Xe is an insulator with a bandgap of 9.3 eV.

RhW is metallic, so its bandgap is 0 eV.

It takes 3.65 eV to lift an electron across the bandgap of Gd3WO6Cl3.

Cu6GeWSe8 is a semiconductor whose bandgap is about 1.59 eV.

With a bandgap of about 3.5 eV, CsIn0.33W1.67O6 is a wide-gap material.

What is the bandgap of W5Si3? It has none, as it is a metal.